Table 8. Band-gap energy of some solids
Material	$E_g$ (eV)
KGaSnS4	2.1
Ni3Sn2S2	0
YbCdSn	0
Tl4SnSe4	1.5